CuCd₂InSe₄ is a semiconductor. Its bandgap is around 1.05 eV.

Tl₂CdGeSe₄ has a 1.71 eV bandgap.

The conduction band of Li₅GaSe₄ lies about 3.2 eV above its valence band.

With a bandgap of 1.92 eV, Ba₂InSbSe₅ is a semiconductor.

CdGa₂S₂Se₂ possesses a bandgap of 2.67 eV.

The bandgap of Cd0.56Mg0.44Se is 2.7 eV.

HfS1.2Se0.8 is known to have a bandgap of 1.66 eV.

Another example is Zn₄B₆O₁₂Se, with a bandgap of 4.42 eV.

The bandgap of AgMo₆Se₈ is 0 eV, as it is metallic.

Nb₅Se₄ has no bandgap: it is a metal.